Li0.9Zn0.1Ge1.9Ga0.1N3 is a wide-gap material whose energy gap is about 3.72 eV.

The energy gap in MgZn₃Te₄ amounts to 2.4 eV.